With a forbidden gap of approximately 1.65 eV, EuS is a semiconductor. The forbidden gap of BaPrCuS₃ (2.1 eV) is narrower than that of CdSc₂S₄ (2.3 eV). The forbidden gap of NdS is 0 eV, as it is metallic. For BaSn₂S₅, E_g = 2.35 eV. What is the forbidden gap of Pb₅Sb₈S₁₇? It is 1.5 eV. LaGaS₂O is a semiconductor with a forbidden gap of approximately 3.0 eV. The conduction band of CsCu₅S₃ lies 1.41 eV above its valence band. For FeS, E_g = 0.1 eV. ZnAl₂S₄ is known to have a forbidden gap of 3.42 eV.